Table 8. Bandgap of some solids
Material	E_g (eV)
SrFBiS2	1.07
Ba3S(GeOS3)	3.63
Rh17S15	0
NbS2Cl2	1.89